Zn₃V₂TeO₁₀ exhibits a band gap of 2.96 eV.

With a band gap of approximately 0.4 eV, Hg₂GeTe₄ is a narrow-gap material.

Another example is GaTe0.65Se0.35, with a band gap of approximately 1.8 eV.

Mo₆Te₈ is metallic, so its band gap is 0 eV.

E_g(PbBi₄Te₇) = 0.2 eV.

Te₃Cl₂ is characterized by a band gap of 1.52 eV.